NiZr has no band gap: it is a metal.

Lithium nickel phosphate (LiNiPO4) is an insulator with a band gap of approximately 5.1 eV.

FeNi2Se4 is a metallic conductor, and has no band gap.

Nickel subsulfide is a metal (E_g = 0 eV).